Zn3WN4
Band gap: 4.0 eV

yttrium mononitride
Band gap: 1.5 eV

Mn0.47Zn0.53SiN2
Band gap: 3.8 eV

C10H4N4S4
Band gap: 2.61 eV